The band gap in Mg3Sb1.4Bi0.6 amounts to approximately 0.27 eV. Magnesium metasilicate (MgSiO3) possesses a band gap of about 8.8 eV. $E_g$(Cs2MgSn3Se8) = 1.92 eV. LaMg has no band gap: it is a metal.